Values from experiment

## Sr2CuO3 (Immm, powder)
Experimental results
unit cell: b = 3.906 Å

## Li2Ni2TeO6 (Cmce, powder)
Experimental results
unit cell: a = 8.995 Å, b = 5.149 Å, c = 10.163 Å

## CuH4Cl2O2 (Pmna)
Experimental results
unit cell: a = 8.089 Å, b = 3.746 Å, c = 7.414 Å, 12.48 Å³ per atom

## Fe2CoGe (F-43m, polycrystal, 295 K)
Experimental results
unit cell: a = 5.76 Å

## Cr2.2Co0.8Al (I-4m2, inverse tetragonal Heusler (XA-derived), 100 K)
Experimental results
unit cell: a = 4.075 Å, c = 5.68 Å

## Sr2MnGe2O7 (P-421m, powder, 2.5 K)
Experimental results
unit cell: a = 8.284 Å, c = 5.31 Å

## WS2 (P63/mmc, powder)
Experimental results
unit cell: a = 3.159 Å

## Cs2Sn0.97In0.03I5.97 (Fm-3m)
Experimental results
unit cell: a = 11.632 Å

## DyPdAl (P-62m, 295 K)
Experimental results
unit cell: a = 7.189 Å, c = 3.959 Å

## Zr4Fe2N (Fd-3m, powder)
Experimental results
unit cell: a = 12.2 Å

## Gd0.25Y0.75VO4 (I41/amd)
Experimental results
unit cell: a = 7.136 Å, c = 6.3 Å

## BaVS3 (Cm, powder, monoclinic superstructure, Im setting, 5 K)
Experimental results
unit cell: a = 11.456 Å, b = 6.764 Å, c = 11.188 Å